How wide is the band gap in HoNbO4? It's about 4.93 eV. What is the band gap of Nb4NiSi? It has none, as it is a metal. The band gap of NbSiAs is 0 eV, as it is metallic. Nb3Ag is a metal ($E_g$ = 0 eV).